Table 3. Band gap of some solids
Material	$E_g$ (eV)
Cs3ZnI5	4.33
Cs2ZnGe3Se8	2.31
Zn0.07Ga0.93N0.93O0.07	2.89
ZnIn2S4 (hexagonal)	2.29
Cu2ZnSn0.3Ge0.7S4	1.98
ZnTe	2.26